Technetium has a band gap of 0 eV. It is a metal.

Tc3W2 has no band gap: it is a metal.

What is the band gap of ThTc2? It has none, as it is a metal.

Tb4GaSbS9 is a semiconductor. Its band gap is approximately 2.44 eV.